The band gap is 0.6 eV in AgSb0.3Bi2.7S5, against 0.23 eV in cobalt triantimonide (CoSb3).

MnSb2Se4 is a narrow-gap material whose band gap is 0.31 eV.

Gd4Sb3 has a band gap of 0 eV. It is a metal.

The band gap of Ca2InSbO6 is around 4.5 eV.

The band gap is 3.27 eV in Rb7Sb3Cl16, against 0.56 eV in Ga0.832In0.168As0.134Sb0.866.

Consider Mg3Sb1.2Bi0.8, which has a band gap of about 0.24 eV.

For strontium pyroantimonate, $E_g$ = 4.0 eV.

Cu3SbSe4 possesses a band gap of around 0.31 eV.